| Crystal | Band gap (eV) |
|---|---|
| La₂CaB₁₀O₁₉ | 8.3 |
| Rb₂Ba(MoO₄)₂ | 4.4 |
| Ba₂CdTeO₆ | 3.3 |
| BaZr0.8Sn0.2O3 | 4.5 |
| BaSnS₂ | 2.4 |
| BaSF | 2.7 |
| Ba₃NaN | 0 |
| BaGa₂SnSe₆ | 1.95 |
| barium dititanate | 3.4 |
| BaNi₂As₂ | 0 |